Ti0.99Sn0.01O2 is a wide-gap material. Its band gap is around 3.32 eV. MgTa2O6 possesses a band gap of around 4.28 eV. It takes around 0.9 eV to lift an electron across the band gap of BiMnO3. HfO2 ($E_g$ = 5.8 eV) is an insulator. CuSeO3 is a wide-gap material. Its band gap is 3.9 eV. Another example is LaOBr, with a band gap of around 5.35 eV. Another example is C22H22N2O2S2, with a band gap of 2.73 eV. The band gap in Na3BiO4 amounts to around 2.61 eV. Take the band gap of Bi0.5Na0.5TiO3 to be 3.3 eV. How wide is the band gap in FeNb2O6? It's approximately 2.08 eV.